How wide is the bandgap in La3Sb4Au3? It's around 0.15 eV.

For TlSbS2, Eg = 1.56 eV.

La4InSbS9's bandgap is about 2.07 eV.

PdSbTe has no bandgap: it is a metal.